With a band gap of 3.7 eV, Pr₂TeO₆ is a wide-gap material. ZnSe0.5Te0.5's band gap is about 2.3 eV.